| compound | unit cell, experimental |
|---|---|
| Tl2Ge2Se5 (C2/c) | 29.15 Å³ per atom |
| Pd0.25Ag0.75 (Fm-3m) | a = 4.02 Å |
| Th2Cu (I4/mcm) | c = 5.74 Å |
| TmCu2Ge2 (I4/mmm, polycrystal, 300 K) | a = 3.991 Å, c = 10.328 Å |